For Cs1.96K0.04AgBiBr6, the band gap is about 1.75 eV.

ZnBi₁₂O₂₀ and Si₃(BiO₃)₄ have band gaps of 2.69 and 4.35 eV, respectively.

Cesium sodium bismuth chloride (Cs₂NaBiCl₆) is a wide-gap material with a band gap of around 3.42 eV.